For Ag3AsS3, E_g = 2.0 eV.

BaPd2As2 is metallic, so its band gap is 0 eV.

AsP's band gap is around 0.23 eV.

What is the band gap of CoAs? It has none, as it is a metal.

NaSnAsS4 (E_g = 2.17 eV) is a semiconductor.

The accepted value for the band gap of InAs0.66P0.34 is 0.7 eV.